What is the band gap of K3GeS3(OH)(H2O)? It is 3.7 eV.

Na2Ta4O11 possesses a band gap of about 4.3 eV.

The band gap in Cu6Ge6O24H12 amounts to 3.76 eV.

The band gap of Ag2Mo3Te3O16 is 2.85 eV.

Strontium hafnium oxide has a band gap of approximately 6.1 eV.

Silver chromium dioxide (AgCrO2) has a band gap of around 1.68 eV.

Li0.016Ni0.984O has a 3.85 eV band gap.

The band gap of Ba5Ta4O15 is 3.9 eV.

The band gap is 2.93 eV in Ba2TeO, against 2.0 eV in terbium dioxide.